Pt₅Th is a metal, with no energy gap. CuTh₂ is a metal, with no energy gap. Take the energy gap of Ba₂ThCu₂S₅ to be approximately 1.86 eV. Ba₂ThS₆ is known to have an energy gap of 2.46 eV.